Ba2ScSbO6
Band-gap energy: 4.2 eV

Cu3ScS3
Band-gap energy: 1.86 eV

ScGe2
Band-gap energy: 0 eV

ZnSc2Se4
Band-gap energy: 1.35 eV